| Material | Band-gap energy (eV) |
|---|---|
| Ca3GeO | 0.8 |
| La(OH)SO4 | 5.18 |
| yttrium oxyfluoride (YOF) | 7.2 |
| YTaN2O | 2.1 |
| gadolinium orthosilicate | 5.95 |
| magnesium niobate | 4.2 |
| lithium manganese oxide (LiMn2O4) | 1.2 |
| Sr2MnGe2O7 | 3.5 |
| gallium orthotantalate | 4.61 |
| NaRhO2 | 1.8 |